Measured properties

C22H16N2O (P1, 293 K) | measured | unit cell 9.95 Å³ per atom